Values from experiment

| formula | static permittivity, experimental |
|---|---|
| MgAl2O4 (Fd-3m, ceramic, cubic spinel) | 8.1 |
| GdScO3 (Pnma, orthorhombic perovskite, along a, 300 K) | 19 |
| Ba2LaNbO6 (C2/m) | 45 |
| KNaNb2O6 (Amm2, 99.8% dense, 295 K) | 576 |